Laboratory data

Measurements on HgC6O3N4H12Br2 (P-1, 294 K) yield a unit cell of 11.33 Å³ per atom.
Measurements on KMgBi (P4/nmm, powder, 295 K) yield a unit cell of a = 4.881 Å, c = 8.377 Å.
Measurements on HoSnAu (F-43m) yield a unit cell of a = 6.624 Å, 24.22 Å³ per atom.
By experiment, one obtains for ZrAs2 (Pnma, powder, orthorhombic Pnma, Pnma setting) a unit cell of a = 6.802 Å, b = 3.689 Å, c = 9.031 Å.
By experiment, one obtains for Mg(ScSe2)2 (Fd-3m, powder) a unit cell of a = 11.128 Å.
By experiment, one obtains for C10H8Br2N2Zn (C2/c, 232 K) a unit cell of 13.24 Å³ per atom.
Measurements on Ho3NbO7 (Fm-3m) yield a unit cell of a = 5.26 Å.
By experiment, one obtains for Co3P2H16O16 (C2/m, powder, monoclinic Co3(PO4)2.8H2O) a unit cell of a = 10.021 Å, b = 13.324 Å, c = 4.672 Å.
Measurements on CeIrIn5 (P4/mmm, powder) yield a unit cell of a = 4.668 Å, c = 7.515 Å.
By experiment, one obtains for KInP2S7 (C2) a unit cell of a = 8.751 Å, b = 9.969 Å, c = 6.315 Å.
Measurements on LiFe6Ge4 (C2/m) yield a unit cell of 13.13 Å³ per atom.
Measurements on Tl2Cd2S3O12 (P21, 121 K) yield a unit cell of 14.60 Å³ per atom.
By experiment, one obtains for K2SeO4.H2SeO3 (Pbcm, orthorhombic, Pbcm setting, 100 K) a unit cell of a = 8.867 Å, b = 7.335 Å, c = 11.999 Å.
By experiment, one obtains for Y3Sc2Al3O12 (Ia-3d) a unit cell of a = 12.271 Å, 11.55 Å³ per atom.
Measurements on GdNd4Si4 (P41212, tetragonal, 300 K) yield a unit cell of a = 7.841 Å, c = 14.717 Å.
By experiment, one obtains for BaNbO3 (Pm-3m) a unit cell of a = 4.039 Å, 13.18 Å³ per atom.
Measurements on RbGaH2 (Pnma, powder, 298 K) yield a unit cell of a = 7.454 Å, b = 4.484 Å, c = 9.547 Å.
Measurements on Mo3P (I-42m, 173 K) yield a unit cell of a = 9.793 Å, c = 4.825 Å, 14.46 Å³ per atom.
Measurements on TbC6P2O11N3H10 (C2/c, 103 K) yield a unit cell of 10.50 Å³ per atom.
Measurements on Mg9Si5 (P63/m, nanostructure) yield a unit cell of a = 7.15 Å.
Measurements on Lu2MnCoO6 (P21/c, powder, 295 K) yield a unit cell of b = 5.542 Å.
By experiment, one obtains for KAlS2O8 (P321) a unit cell of a = 4.706 Å, c = 7.96 Å, 12.72 Å³ per atom.
By experiment, one obtains for H14AuC6IN2O2 (Pnma, 153 K) a unit cell of a = 17.975 Å, b = 6.522 Å, c = 9.633 Å, 10.86 Å³ per atom.
Measurements on TlCdN3O6 (R3) yield a unit cell of a = 7.622 Å, c = 9.23 Å, 14.07 Å³ per atom.
By experiment, one obtains for BaPt (P63/mmc, 293 K) a unit cell of a = 5.057 Å, c = 5.42 Å, 30.01 Å³ per atom.
By experiment, one obtains for USi2Pd2 (I4/mmm) a unit cell of a = 4.23 Å, c = 9.873 Å, 17.67 Å³ per atom.
By experiment, one obtains for Mn2CrGa (Pm-3m) a unit cell of a = 2.969 Å.
By experiment, one obtains for Ho2Ni3B6 (Cmmm, 300 K) a unit cell of a = 7.686 Å, b = 8.668 Å, c = 3.474 Å.
Measurements on Al2O3 (R-3c, corundum, hexagonal setting) yield a unit cell of a = 4.76 Å, c = 12.995 Å.
By experiment, one obtains for MgCu2SiS4 (Pmn21, 293 K) a unit cell of a = 7.563 Å, b = 6.448 Å, c = 6.179 Å, 18.83 Å³ per atom.
By experiment, one obtains for FePH11C2N2O3F3 (P212121, 293 K) a unit cell of a = 6.438 Å, b = 9.528 Å, c = 12.906 Å, 8.61 Å³ per atom.
By experiment, one obtains for Yb (Fm-3m) a unit cell of a = 5.486 Å.